Values from experiment

As measured, PuAl2 (Fd-3m) is found to have a formation enthalpy of -142.3 kJ/mol.
As measured, Ni2CuAl (Pm-3m) is found to have a formation enthalpy of -155.6 kJ/mol.
As measured, Gd2Ti2O7 (Fd-3m) is found to have a formation enthalpy of -3823 kJ/mol.
As measured, FeCl3 (R-3, 298.15 K) is found to have a formation enthalpy of -399.4 kJ/mol.
La2.667S4 (I-43d) was studied experimentally, and its formation enthalpy equals -1613 kJ/mol.
CaCl2 (Pnnm) was studied experimentally, and its formation enthalpy equals -795.4 kJ/mol.
Cs2NaNdCl6 (Fm-3m, ideal cryolite (elpasolite), cubic, 298 K) was studied experimentally, and its formation enthalpy equals -2390 kJ/mol.
Bi2Se1.2Te1.8 (R-3m, 298 K) was studied experimentally, and its formation enthalpy equals -104.3 kJ/mol.
As measured, CdF2 (Fm-3m, 298 K) is found to have a formation enthalpy of -700 kJ/mol.
ErBr3 (R-3, powder, 298.15 K) was studied experimentally, and its formation enthalpy equals -835.9 kJ/mol.
As measured, CdS (F-43m, give or take 0.022, at 298 K, by oxide melt solution calorimetry) is found to have a formation enthalpy of -148 kJ/mol.
As measured, MgS (Fm-3m, 298 K) is found to have a formation enthalpy of -345 kJ/mol.
Ca2SiO4 (Pnma, powder, 298 K) was studied experimentally, and its formation enthalpy equals -2316 kJ/mol.
Cu2Sb (P4/nmm) was studied experimentally, and its formation enthalpy equals -12 kJ/mol.
As measured, GdPt2 (Fd-3m, powder) is found to have a formation enthalpy of -299.9 kJ/mol.
As measured, AuSe (C2/m, powder, 298.15 K) is found to have a formation enthalpy of -7.95 kJ/mol.
As measured, Cs2PuBr6 (Fm-3m, 298.15 K) is found to have a formation enthalpy of -1698 kJ/mol.
VO (Fm-3m, 298 K) was studied experimentally, and its formation enthalpy equals -431.7 kJ/mol.
NiSO4 (Cmcm, powder, 298.15 K) was studied experimentally, and its formation enthalpy equals -873 kJ/mol.
BaZrO3 (Pm-3m, powder, cubic perovskite, 298.15 K) was studied experimentally, and its formation enthalpy equals -1779 kJ/mol.
As measured, MgH12(ClO3)2 (C2/m, 6-layer polytype, 298.15 K) is found to have a formation enthalpy of -2500 kJ/mol.
As measured, K2SO4 (Pnma) is found to have a formation enthalpy of -1438 kJ/mol.
As measured, CaO (Fm-3m, 298 K) is found to have a formation enthalpy of -635 kJ/mol.
Fe3Si (Fm-3m, 298 K) was studied experimentally, and its formation enthalpy equals -80.39 kJ/mol.
As measured, CdTe (F-43m) is found to have a formation enthalpy of -100.4 kJ/mol.
K2TiCl6 (Fm-3m, powder, 298.15 K) was studied experimentally, and its formation enthalpy equals -1761 kJ/mol.
SnI2 (C2/m, at 298 K, from heats of solution) was studied experimentally, and its formation enthalpy equals -144 kJ/mol.
As measured, Cu2FeSnS4 (I-42m, 298.15 K) is found to have a formation enthalpy of -417.3 kJ/mol.
As measured, Th5Sn3 (P63/mcm, give or take 0.021, by direct synthesis calorimetry) is found to have a formation enthalpy of -510 kJ/mol.
As measured, PbO (P4/nmm, 298 K) is found to have a formation enthalpy of -219.4 kJ/mol.
NbSn0.3333 (Pm-3n, 298 K) was studied experimentally, and its formation enthalpy equals -21.59 kJ/mol.
NaCl (Fm-3m, 298 K) was studied experimentally, and its formation enthalpy equals -411 kJ/mol.